Ga2FeS4 (P-3m1): Spin-freezing temperature of the Fe spins in FeGa2S4, from the kink and the splitting of field-cooled and zero-field-cooled susceptibility at 0.1 T; the triangular Fe planes have only short-range antiferromagnetic correlations, with no long-range order by measurement -> value 16 K
NaFeAs (P4/nmm, powder): Antiferromagnetic (spin-density-wave) ordering temperature with nominally 20% of Na sites vacant (Na0.8FeAs), against 45 K for stoichiometric NaFeAs by measurement -> value 43 K
Ca(FeAs)2 (I4/mmm): Antiferromagnetic (spin-density-wave) ordering temperature, on warming, of CaFe2-xNixAs2 with x = 0.020 (1% of Fe replaced by Ni); 172 K when undoped by measurement -> value 148 K
VO2 (P42/mnm, powder): Temperature of the structural transition between rutile VO2, stable above it, and the V-V dimerised monoclinic phase, mean of heating (357.08 K) and cooling (315.06 K), with no Zr (undoped reference of a Zr-doped series) by measurement -> value 336.07 K
ZnCu (Pm-3m): Ordering temperature (approximate) of CuZn with half the Cu replaced by Au (AuCuZn2, x = 0.5): on cooling, the B2 (CsCl) phase with Cu and Au mixed on one sublattice orders to the Heusler (L2_1) structure by measurement -> value 670 K